Measured properties

composition, source, melting point [K]
TlI (Pm-3m), measured, 715
AlIr (Pm-3m), measured, 2393